Cs₂PbI₂Cl₂
Band-gap energy: 3.04 eV

LiCl
Band-gap energy: 9.4 eV

C₁₈H₁₀Cl₂O₂S₂
Band-gap energy: 2.08 eV

RbPb₂Cl₅
Band-gap energy: 4.83 eV